Values from experiment

In the laboratory, NaI (Fm-3m) shows a shear modulus of 8.59 GPa. According to lab measurements, AgCl (Fm-3m) has a shear modulus of 8.03 GPa. According to lab measurements, CdGeAs2 (I-42d) has a shear modulus of 29.5 GPa. In the laboratory, Co2SiO4 (Pnma) shows a shear modulus of 62 GPa.